For NdOs4As12, the energy gap is zero. RbNdTa2O7's energy gap is 4.54 eV. Neodymium ditelluride possesses an energy gap of 0.48 eV. The energy gap of NdMo6Se8 is 0 eV, as it is metallic. NdZnAsO has a 1.9 eV energy gap. Going from SrNdCuS3 to Li2Nd2Ti3O10, the energy gap rises from 1.94 eV to 3.65 eV. Consider NdCuO2, which has an energy gap of around 3.14 eV. Neodymium tin oxide is characterized by an energy gap of about 3.5 eV. The conduction band of neodymium sesquioxide (Nd2O3) lies approximately 4.6 eV above its valence band.